HoCrO3 is known to have a band gap of 3.29 eV.

The band gap of LaOMnAs is around 1.07 eV.

The valence and conduction bands of Cu2OSeO3 are separated by approximately 2.5 eV.

Li2Cd3(SeO3)4 has a wider band gap (4.88 eV) than Bi2Pd(SeO3)4 (2.06 eV).

Al2SiO5 is an insulator. Its band gap is 9.4 eV.